Some typical values of the band gap are 5.7 eV for Cs2LiYBr6, 2.86 eV for LiInSe2, 3.54 eV for Li0.8Zn0.2Ge1.8Ga0.2N3 and 1.54 eV for Li2CuMo2O8.